CeRu₃B₂ is a metal, with no bandgap. Titanium monoboride is metallic, so its bandgap is 0 eV. What is the bandgap of Y₃Os₈B₆? It has none, as it is a metal. BiB₂O₄(OH) has a bandgap of about 4.28 eV. What is the bandgap of ruthenium diboride? It has none, as it is a metal. Cr₃B₂ has no bandgap: it is a metal.